Consider ZnSnP₂ (chalcopyrite), which has an energy gap of 1.66 eV.

LiMgP is characterized by an energy gap of 2.43 eV.